| Compound | Band gap (eV) |
|---|---|
| YPd2Pb | 0 |
| K2Pb3C3O9F2 | 4.32 |